MnC₂(SN)₂ is characterized by a bandgap of 4.2 eV.

The accepted value for the bandgap of MnSb₂S₄ is 1.0 eV.

Rb₂MnP₂Se₆ is known to have a bandgap of about 2.41 eV.

MnTe is a semiconductor whose bandgap is 1.3 eV.